compound & method & static permittivity \\
\hline
CaAl4O7 (C2/c, powder) & experiment & 8.45 \\
GaAs (F-43m, 300 K) & experiment & 12.95 \\
KF (Fm-3m) & experiment & 5.46 \\
CuCl (F-43m, 300 K) & experiment & 7.9 \\
Ba5Ta2Nb2O15 (P-3m1) & experiment & 34.2 \\
GdScO3 (Pnma, orthorhombic perovskite, along c, 300 K) & experiment & 22.8 \\
Mg5Ta4O15 (Cmcm) & experiment & 11 \\
MgNb2O6 (Pbcn, powder) & experiment & 21.7 \\